The band gap is 1.71 eV in Tl2CdGeSe4, against 1.69 eV in Ce4Se3O4.